Tl₄CdI₆ is characterized by an energy gap of about 2.8 eV. Cesium magnesium iodide (CsMgI₃) is a wide-gap material with an energy gap of around 4.8 eV. For Bi₄Cl₃IO₄, Eg = 2.24 eV. Sb0.4Bi0.6SeI is a semiconductor. Its energy gap is 1.34 eV. The energy gap of Bi₄ClI₃O₄ is approximately 1.81 eV. Rubidium iodide (RbI) possesses an energy gap of 6.1 eV. AgI (wurtzite) is a semiconductor whose energy gap is about 3.0 eV. Rubidium iodate (Eg = 4.0 eV) is a wide-gap material. Take the energy gap of AgBr0.75I0.25 to be about 2.45 eV. The energy gap in Ba0.999Eu0.001ClI amounts to approximately 6.26 eV.